U3Si has no bandgap: it is a metal.

What is the bandgap of Co2MnSi? It has none, as it is a metal.

Si is characterized by a bandgap of 1.12 eV.

With a bandgap of approximately 2.88 eV, BaGa2SiSe6 is a semiconductor.

The bandgap is 6.2 eV in Si4Al2O2N6, against 1.68 eV in Ag2In2SiSe6.

What is the bandgap of Cu2CdSiS4? It is 2.45 eV.

TiSiRu2 possesses a bandgap of about 0.24 eV.

What is the bandgap of CaAl2Si2? It has none, as it is a metal.

For CoNb4Si, the bandgap is zero.